Some typical values of the bandgap are 4.27 eV for CsPb₂Cl₅, 3.9 eV for stannous chloride (SnCl₂), 2.52 eV for Hg₄BiS₂Cl₅ and 3.4 eV for copper(I) chloride.